It takes 2.7 eV to lift an electron across the band gap of Cd0.56Mg0.44Se. The band gap in Mg3As2 amounts to 2.6 eV. LiMgBi has a 0.4 eV band gap. How wide is the band gap in Eu(MgBi)2? It's 0.3 eV. Sr2MgSi2O7 has a wider band gap (7.0 eV) than LaMg6Ga6S16 (3.0 eV). What is the band gap of Zn0.4Mg0.6WO4? It is 4.76 eV. The conduction band of MgGa2Se4 (I-4) lies approximately 2.96 eV above its valence band. E_g(MgYb2S4) = 2.5 eV. Sr2MgMoO6 has a 2.7 eV band gap.